compound & method & value [K] \\
\hline
SrTiO3 (Pm-3m, powder): Approximate polar ordering temperature (tetragonal to orthorhombic, order assigned as ferrielectric) with 2% of the Sr replaced by Ca; undoped SrTiO3 stays paraelectric & experiment & 32 \\
FeCo2Ge (Fm-3m): Ferromagnetic ordering (Curie) temperature of Co2FeGe with Ti substituted for one Co atom in 16 (Co2-xTixFeGe, x = 0.125, the lowest Ti content of the single-phase series and its highest Curie temperature) & experiment & 881 \\
Mn3Ge (I4/mmm): Ferrimagnetic ordering (Curie) temperature of tetragonal Mn3+xGe1-x with excess Mn in place of Ge; it is insensitive to the amount of excess Mn, whereas the magnetisation falls as Mn is added & experiment & 860 \\
RbAlF4 (P4/mbm, powder): Temperature of the structural transition of RbAlF4 from P4/mbm (AlF6 octahedra tilted a0a0c+, stable below) to untilted P4/mmm (stable above); non-ferroic & experiment & 553 \\
CdGeP2 (I-42d): Lower bound on the Cd/Ge order-disorder (chalcopyrite to zinc blende) temperature: no disordering is observed, and the crystal keeps its chalcopyrite cation order until it melts, at about this temperature or somewhat above & experiment & 1049 \\
FeCu2SiS4 (Pmn21, powder): Néel temperature of Cu2FeSiS4, below which the Fe spins order antiferromagnetically with propagation vector k = (1/2,1/2,1/2) & experiment & 14 \\
Mn3N2 (I4/mmm, powder): Néel temperature of Mn3N2, below which it is antiferromagnetic (925 ± 11 K, from the susceptibility maximum on heating; a structural change accompanies it, and on cooling the maximum lies at 859 to 869 K) & experiment & 925 \\
Cu10Sn3 (P63/m, polycrystal): Lowest annealing temperature at which hexagonal zeta-(Cu,Ni)10Sn3, with about 4 at.% Ni (of all atoms) replacing Cu, was seen to form in 18 h. Ni stabilises the phase to lower temperature: Ni-free Cu10Sn3 is stable only down to about 855 K. This is an upper bound on the doped phase's lower stability limit, not a transition temperature & experiment & 523 \\
Tb (P63/mmc, film, 10 nm, (0001) face): Approximate Néel temperature (paramagnetic to helical antiferromagnetic order, from the ac-susceptibility peak on cooling) of an annealed 10 nm Tb(0001) film on W(110) & experiment & 232 \\
Cr2F5 (C2/c, powder): Néel temperature of Cr2F5, below which the Cr spins order antiferromagnetically (antiparallel within both the Cr2+ and the Cr3+ chains along c, and between the two kinds of chain along b) & experiment & 40 \\
U(CoGe)2 (I4/mmm): Néel temperature of undoped UCo2Ge2, the x = 0 reference of the U(Co1-xCux)2Ge2 series; antiferromagnetic order of uranium moments along c, k = (0,0,1) & experiment & 175 \\
LaGaO3 (R-3c, powder): Temperature of the orthorhombic (Pnma) to rhombohedral (R-3c) transition with 2% of La replaced by Eu, raised from about 418 K in pure LaGaO3 (DSC value in the paper's results section; its conclusion gives 570 K instead) & experiment & 511 \\
Eu(CdSb)2 (P-3m1, film, 50 nm, (0001) face): Néel temperature (antiferromagnetic order of the Eu moments) of a 50 nm thick (0001) EuCd2Sb2 film on CdTe(111)A, from the kink in resistivity; unchanged from the bulk's 7.4 K & experiment & 7.4 \\
Fe2B (I4/mcm): Curie temperature of polycrystalline Fe2B: the Fe spins order ferromagnetically (parallel) below it and are paramagnetic above it & experiment & 1017 \\
Co (Fm-3m, film): Curie temperature (ferromagnetic order) of the chemically random fcc Co-Pt alloy in which 75% of the Co atoms are replaced by Pt & experiment & 475 \\
Te2Mo (P21/m): Temperature of the first-order stacking transition from monoclinic 1T' (stable above) to orthorhombic Td (stable below) on cooling, in MoTe2 with 70% of the Mo replaced by W (249 K without W) & experiment & 506 \\
Co2Ge (Pnma): Curie temperature of atomically ordered orthorhombic Co2Ge, below which the Co spins order ferromagnetically (parallel) & experiment & 46.4 \\
SrTiO3 (Pm-3m): Cubic-to-tetragonal antiferrodistortive (octahedral tilt) ordering temperature with 0.45% of the Sr replaced by Ca, up from 106 K in undoped SrTiO3 & experiment & 122 \\
MnSi (P213): Helimagnetic ordering temperature under a hydrostatic pressure of 3.6 kbar (29.07 K at ambient pressure) & experiment & 24.01 \\
MnCo2Si (Fm-3m, polycrystal): Ferromagnetic Curie temperature of MnCo0.05Fe1.95Si, with Fe in place of 97.5% of the Co & experiment & 264 \\
SnTe (Fm-3m, film, 4.3 nm): Ferromagnetic Curie temperature of SnTe with 10% of the Sn replaced by Cr (Sn0.9Cr0.1Te), in a 4.3 nm (111) epitaxial film with its easy axis perpendicular to the film & experiment & 110 \\
MnPSe3 (R-3, film, 2 layers): Néel temperature (in-plane Néel-type antiferromagnetic order) of a two-layer (0001) MnPSe3 sheet, lower than the 68 K of the bulk crystal & experiment & 56 \\
Ca3(CoO3)2 (R-3c, polycrystal): Highest magnetic transition temperature (spin-glass-like freezing) of Ca3Co1.3Ir0.7O6, with 35% of the Co replaced by Ir; a further anomaly lies at 7 K (undoped Ca3Co2O6 orders at 24 K in the same work) & experiment & 30 \\
MnNiSb (F-43m): Ferromagnetic Curie temperature of NiMnSb with no Cu, the reference for Cu substitution on the Ni site & experiment & 750 \\
VO2 (P42/mnm, powder): Temperature of the structural transition between rutile VO2, stable above it, and the V-V dimerised monoclinic phase, mean of heating (358.8 K) and cooling (327.8 K), with 2% of the V replaced by Zr (mean 336.07 K undoped) & experiment & 343.3 \\
NbFe2 (P63/mmc, polycrystal): Curie temperature (ferromagnetic order, with a re-entrant spin glass at lower temperature) with 65% of the Nb in NbFe2 replaced by Hf; undoped NbFe2 is antiferromagnetic below about 16 K & experiment & 125 \\
Dy (P63/mmc, film): Neel temperature (onset of helical antiferromagnetic order) of 4-40 nm Dy(0001) films under compressive (negative) biaxial basal-plane strain between Lu layers (nominal misfit about -2.4%); approximately unchanged from unstrained bulk Dy & experiment & 178 \\
CaTiO3 (Pnma): Temperature at which CaTiO3 changes from orthorhombic Pnma (Pbnm) to tetragonal I4/mcm on heating at ambient pressure (octahedral-tilt transition; +/-13 K) & experiment & 1512 \\
BaTiO3 (R3m): Temperature of the rhombohedral to orthorhombic ferroelectric transition of BaTiO3 with 5% of Ti replaced by Hf; raised from about 205 K in the undoped ceramic, so Hf stabilises the rhombohedral phase & experiment & 260 \\
Mn5Si3 (P63/mcm): Néel temperature (paramagnetic to collinear antiferromagnetic) of Mn3Fe2Si3, with 40% of Mn replaced by Fe (99 K in undoped Mn5Si3) & experiment & 120 \\
BaPbO3 (Imma, powder): Approximate temperature above which BaPbO3, on heating, changes from orthorhombic Imma (octahedral tilts a0b-b-) to tetragonal I4/mcm (a0a0c-); the transition is discontinuous (first order) & experiment & 573 \\
AgCrS2 (R3m, powder): Neel temperature: first-order transition from the paramagnet to collinear antiferromagnetic order (double ferromagnetic stripes, up-up-down-down, within each Cr plane), accompanied by a slight R3m to Cm distortion & experiment & 41.6 \\